Sr2Mn3(AsO)2 (I4/mmm, powder): Ordered moment at 4 K per Mn in the Mn-pnictogen layers (G-type antiferromagnet), reported as one value for both Sr2Mn3As2O2 and Sr2Mn3Sb2O2, in which all As is replaced by Sb by measurement -> value 3.4 muB
Sr2Mn2O5 (Pbam, powder, 20 K): Magnitude of the ordered moment per Mn atom at 20 K, directed along b, in the antiferromagnetic state (mixed ferromagnetic and antiferromagnetic couplings within each ab plane, adjacent planes antiparallel) by measurement -> value 3.44 muB
Fe3Si (Fm-3m): Ordered moment of an Fe atom on the A,C sites (4 B-site and 4 Si neighbours) in Fe3-xMnxSi with x = 0.75 and Mn on the B site, down from 1.4 muB in Fe3Si by measurement -> value 0.3 muB
CoGeO3 (C2/c): Size of the ordered moment per Co atom on the Co1 (zigzag chain) site in the field-induced 1/3-plateau state of monoclinic CoGeO3 (6.5 T along c, every third plane of Co chains reversed, k = (1,1/3,0)) by measurement -> value 2.85 muB
Fe3Si (Fm-3m): Ordered moment of one Fe atom on the B site (4b, eight Fe nearest neighbours) in ferromagnetic D03 Fe3Si, parallel to the net magnetization by measurement -> value 2.4 muB
Sr2Cr3(AsO)2 (I4/mmm, powder, 4 K): Ordered moment per Cr in the Cr2As2 layers (4d site) at 4 K; C-type antiferromagnetic order (checkerboard within a layer, parallel between layers), moments in the ab plane by measurement -> value 2.19 muB
Sr3Fe3Si2SbO14 (P321, powder, 1.8 K): Ordered magnetic moment per Fe atom in Sr3SbFe3Si2O14 at 1.8 K, in the antiferromagnetic state with equal moments at 120° to one another in the ab plane, rotating as a helix along c by measurement -> value 4.31 muB
MnSi (P213, 4.2 K): Saturated moment per Mn atom at 4.2 K under a hydrostatic pressure of 10.2 kbar (0.389 muB at ambient pressure) by measurement -> value 0.342 muB
Fe (Im-3m): Local magnetic moment on a dilute substitutional Ru atom in bcc Fe; positive means parallel to the host Fe magnetisation by measurement -> value 0.8 muB
CrSBr (Pmmn, powder, 1.8 K): Ordered moment per Cr atom that develops in bulk CrSBr on going from the paramagnet to the A-type antiferromagnet (spins parallel within each van der Waals layer, reversed between layers), measured at 1.8 K by measurement -> value 3.09 muB
MnGePd (P-62m, 6 K): Saturation magnetic moment of ferromagnetically ordered hexagonal MnPdGe at 6 K, per formula unit (one Mn atom) by measurement -> value 3.5 muB
Fe3Si (Fm-3m, film, 8 nm, 14 K): Effective spin moment per Fe atom (±0.10 muB), averaged over both Fe sites, in an 8 nm film of ferromagnetic D03 Fe3Si at 14 K and 1 T by measurement -> value 1.76 muB
LaMnGe (P4/nmm, powder, 280 K): Ordered moment per Mn atom at 280 K (thermally reduced, not the ground-state value) in the observed antiferromagnetic state of LaMnGe (nearest Mn neighbours antiparallel within each (001) layer, magnetic cell doubled along c, moments along c); uncertainty 0.02 muB by measurement -> value 2.41 muB
MnSn2 (I4/mcm): Ordered moment per Mn atom in the experimental collinear antiferromagnetic structure of MnSn2, with the moments in the (001) plane along tetragonal [110] by measurement -> value 2.3617 muB
GaFe3 (Fm-3m, 290 K): Ordered magnetic moment per Fe atom on the B sublattice (8 Fe nearest neighbours, one per formula unit) of ferromagnetic D03 Fe3Ga at 290 K, parallel to the moments on the A and C sites by measurement -> value 2.18 muB
LaMnGe (P4/nmm, powder, 2 K): Ordered moment per Mn atom at 2 K in the observed antiferromagnetic state of LaMnGe (nearest Mn neighbours antiparallel within each (001) layer, magnetic cell doubled along c, moments along c); uncertainty 0.03 muB by measurement -> value 3.58 muB
MnF3 (C2/c): Ordered magnetic moment of one Mn atom (magnitude) in the A-type antiferromagnetic ground state of MnF3, in which spins are parallel within a layer and opposite in adjacent layers by measurement -> value 4 muB
Sc(MnSn)6 (P6/mmm, powder, 2 K): Ordered moment per Mn atom at 2 K in the flat-spiral antiferromagnetic state of ScMn6Sn6, lying in the ferromagnetic (001) Mn layers (one approximate value given for the Sc, Y and Lu compounds) by measurement -> value 2.15 muB
MnGe (P213, powder): Low-temperature ordered Mn moment in the low-spin state above about 6 GPa (down from up to 1.8 muB in the high-spin state at lower pressure) by measurement -> value 0.7 muB
Cr2F5 (C2/c, powder, 2 K): Magnitude of the ordered moment per Cr2+ ion (site 4b) in antiferromagnetic Cr2F5 at 2 K, lying mostly along a; the larger of the two refined moments is assigned to Cr2+ by measurement -> value 3.59 muB
Ag (Fm-3m): Apparent saturation magnetic moment per Mn atom dissolved in silver at 902 atomic ppm Mn (product gS, from high-field magnetization at 0.5-4.2 K extrapolated linearly to 1/H = 0; uncertainty 0.05; the authors ascribe the shortfall from 5 to residual antiferromagnetic Mn-Mn bonds) by measurement -> value 4.84 muB
Co23B6 (Fm-3m, powder, 6 K): Ordered moment at 6 K on the 4a metal site (12 metal neighbours; about 51% Mn and 49% Co, averaged over both) in Co23B6 with about 3 of the 23 Co atoms replaced by Mn; negative means antiparallel to the net magnetization by measurement -> value -0.48 muB
CrTe2 (P-3m1): Approximate saturation moment per CrTe2 formula unit in the ferromagnetic state of bulk 1T-CrTe2, with the field in the easy ab plane, extrapolated from magnetization measured up to 9 T by measurement -> value 2.1 muB
MnPd3 (I4/mmm, powder, 78 K): Ordered moment per Mn atom in antiferromagnetic MnPd3 at 78 K, fitted with no moment on Pd by measurement -> value 4.1 muB
CrPdO2 (R-3m, 2 K): Ordered moment per Cr atom of PdCrO2 at 2 K in its 120-degree antiferromagnetic ground state; the coplanar and slightly non-coplanar refinements give the same value by measurement -> value 2.2 muB
Mn3Ge (P63/mmc, powder): Ordered moment per Mn atom under 1 GPa of hydrostatic pressure, extrapolated to 0 K (up from 2.52 muB at ambient pressure) by measurement -> value 2.86 muB
Sr2Fe2O5 (Ima2): Size of the ordered moment per Fe3+ ion in the G-type antiferromagnetic state of Sr2Fe2O5 (every nearest Fe neighbour antiparallel); one value for octahedral and tetrahedral Fe, temperature not stated by measurement -> value 4.5 muB
CaMn2P2 (P-3m1): Ordered moment per Mn atom (magnitude, ±0.5) at about 6 K in the antiferromagnetic ground state of CaMn2P2, an ab-plane cycloid with propagation vector (1/6, 1/6, 0) and the two Mn planes of a bilayer antiparallel by measurement -> value 4.2 muB
Ag (Fm-3m): Saturation magnetic moment per Mn atom dissolved in silver at 426 atomic ppm Mn (product gS, from high-field magnetization at 0.5-4.2 K extrapolated linearly to 1/H = 0; uncertainty 0.06) by measurement -> value 5 muB
SrFeO3 (Pm-3m, 4 K): Approximate saturation moment per formula unit (one Fe) of SrFeO3 at 4 K with the spins forced parallel (field-induced ferromagnetic state) by 38 T along [111]; the zero-field state is helical by measurement -> value 3.5 muB
YMnO3 (Pnma, powder, 1.7 K): Amplitude (peak value) of the ordered Mn moment in the incommensurate, sinusoidally modulated antiferromagnetic state at 1.7 K, with spins along a (Pnma) by measurement -> value 3.89 muB
CoPt3 (Pm-3m): Ordered magnetic moment on each Co atom in ferromagnetic, chemically ordered (L1_2) CoPt3 by measurement -> value 1.64 muB